Measured properties

composition, source, unit cell
EuPO4 (P21/c), experimental, 11.6 Å³ per atom
Cu3PS4 (Pmn21), experimental, "a = 7.43 Å, b = 6.46 Å, c = 6.18 Å, 18.5 Å³ per atom"
"Al2Cu0.01Zn0.99O4 (Fd-3m, nanostructure)", experimental, a = 8.1 Å
"LaFeGe3 (I4mm, 300 K)", experimental, a = 4.37 Å
"CuAs2O4 (P42/mbc, tetragonal trippkeite (schafarzikite type))", experimental, "a = 8.59 Å, c = 5.57 Å"
"C4H3NOS2 (P-1, 298 K)", experimental, 12.8 Å³ per atom
"H4PbI3N (Pnma, 293 K)", experimental, "a = 10.3 Å, b = 4.74 Å, c = 17.29 Å, 23.5 Å³ per atom"
SrCo2As2O8 (P-1), experimental, 12.7 Å³ per atom
"Ti3AlC (Pm-3m, powder)", experimental, a = 4.16 Å
"Ir0.66Co0.34O2 (P42/mnm, film)", experimental, "a = 4.43 Å, c = 3.07 Å"
TbSe (Fm-3m), experimental, "a = 5.74 Å, 23.7 Å³ per atom"
"CaNi2 (Fd-3m, powder, cubic Laves phase)", experimental, a = 7.25 Å
"Cs2SnI6 (Fm-3m, powder, cubic vacancy-ordered perovskite)", experimental, a = 11.63 Å
"CeC2 (I4/mmm, powder, 5 K)", experimental, c = 6.48 Å
"Ge0.4Sn0.6Bi2Te4 (R-3m, 300 K)", experimental, "a = 4.37 Å, c = 41.4 Å"
"Sr2CuTeO6 (I4/m, powder)", experimental, "a = 5.43 Å, c = 8.47 Å"
"Cs2U2Mo3O16 (P42/n, 293 K)", experimental, "a = 10.14 Å, c = 16.28 Å, 18.2 Å³ per atom"
"Cu2CdGeSe4 (Pmn21, powder, 295 K)", experimental, "a = 8.05 Å, b = 6.86 Å, c = 6.59 Å"
"EuFe1.9Co0.1As2 (I4/mmm, doped, tetragonal ThCr2Si2-type, 295 K)", experimental, a = 3.91 Å
LiYbO2 (I41/amd), experimental, "a = 4.39 Å, c = 10.07 Å"
"Fe0.59Mn0.22Cr0.19N0.03 (Fm-3m, fcc austenite, disordered solid solution)", experimental, a = 3.62 Å
"K0.5Na0.5MgF3 (Pm-3m, 293 K)", experimental, a = 3.94 Å
"Li2C4N2H6S4O11F4 (P-1, 223 K)", experimental, 12.8 Å³ per atom
"Sn1.01In0.01Ga0.01Te (Fm-3m, doped, cubic rock salt)", experimental, a = 6.32 Å